Bandgap
- plutonium sesquicarbide (Pu2C3): 0 eV
- Hg(CNO)2: 4.4 eV
- Sc3NiC4: 0 eV
- lutetium sesquicarbide: 0 eV
- naphthalene (C10H8): 5.0 eV
- CsBiC4: 0 eV
- Mo2GaC: 0 eV
- heptachromium tricarbide (Cr7C3): 0 eV
- V2GeC: 0 eV
- C18H10Cl2O2S2: 2.08 eV